{"formula": "NaCrS2 (R-3m)", "source": "lab-measured", "unit cell": "a = 3.53 Å, c = 19.49 Å, 17.6 Å³ per atom"}
{"formula": "UTeAs (P4/nmm)", "source": "lab-measured", "unit cell": "a = 4.17 Å, c = 8.76 Å, 25.4 Å³ per atom"}
{"formula": "Mn2.6Ga (I4/mmm, 300 K)", "source": "lab-measured", "unit cell": "a = 3.91 Å, c = 7.12 Å"}
{"formula": "Mn2.36Fe0.60Pt1.04 (Pm-3m, 295 K)", "source": "lab-measured", "unit cell": "a = 3.84 Å"}
{"formula": "LiCaGe2 (Pnma)", "source": "lab-measured", "unit cell": "a = 8.07 Å, b = 3.93 Å, c = 10.77 Å, 21.3 Å³ per atom"}
{"formula": "CH6O5N8 (P21/m, 100 K)", "source": "lab-measured", "unit cell": "9.9 Å³ per atom"}
{"formula": "As2PdF12 (P-1)", "source": "lab-measured", "unit cell": "a = 5.01 Å, b = 5.38 Å, c = 8.65 Å"}
{"formula": "V2O3 (R-3c, powder, 295 K)", "source": "lab-measured", "unit cell": "a = 4.95 Å, c = 13.99 Å"}
{"formula": "Na2FeP2H2O6 (Pnma)", "source": "lab-measured", "unit cell": "a = 12.17 Å, b = 5.44 Å, c = 9.16 Å, 11.7 Å³ per atom"}
{"formula": "Pr2Zn6Ge3 (P-62m)", "source": "lab-measured", "unit cell": "a = 7.65 Å, c = 4.1 Å, 18.9 Å³ per atom"}
{"formula": "KSb (P21/c)", "source": "lab-measured", "unit cell": "37.4 Å³ per atom"}
{"formula": "C26H31Si (P-1, 123 K)", "source": "lab-measured", "unit cell": "9.3 Å³ per atom"}
{"formula": "NdFeAsO (Cmme, powder, orthorhombic distorted ZrCuSiAs type, 0.3 K)", "source": "lab-measured", "unit cell": "a = 3.96 Å"}
{"formula": "H9C6SNO5 (P21, 293 K)", "source": "lab-measured", "unit cell": "9.5 Å³ per atom"}
{"formula": "C11H7N (P21/c, 293 K)", "source": "lab-measured", "unit cell": "9.6 Å³ per atom"}
{"formula": "KZn4P3O12 (Pccn)", "source": "lab-measured", "unit cell": "a = 8.17 Å, b = 13.81 Å, c = 9.68 Å, 13.6 Å³ per atom"}
{"formula": "Dy2Be2SiO7 (P-421m, powder, 295 K)", "source": "lab-measured", "unit cell": "a = 7.31 Å"}
{"formula": "BaIr2Si2 (P21/c)", "source": "lab-measured", "unit cell": "a = 7.92 Å, b = 6.64 Å, c = 7.72 Å"}
{"formula": "Cu4H5C5SI4N (C2/m, 293 K)", "source": "lab-measured", "unit cell": "17.5 Å³ per atom"}
{"formula": "Na4HgP2 (R-3m)", "source": "lab-measured", "unit cell": "c = 25.45 Å"}
{"formula": "Ba2Mn3(AsO)2 (I4/mmm)", "source": "lab-measured", "unit cell": "a = 4.25 Å, c = 19.77 Å"}
{"formula": "KPuP2S7 (P21/c)", "source": "lab-measured", "unit cell": "24.2 Å³ per atom"}
{"formula": "C3H6N8O (P21/c, 115.75 K)", "source": "lab-measured", "unit cell": "b = 7.2 Å"}
{"formula": "Cr2GeC (P63/mmc, powder, 295 K)", "source": "lab-measured", "unit cell": "a = 2.95 Å, c = 12.11 Å"}